Some typical values of the band-gap energy are 5.47 eV for Li₂MgGeO₄ and 0.76 eV for Ag₆Ge₁₀P₁₂.